The band gap is 0 eV for NaMo6S8, 1.9 eV for Zn2Mo3O8, 4.25 eV for lead oxymolybdate (Pb2MoO5) and 0 eV for Mo3Re.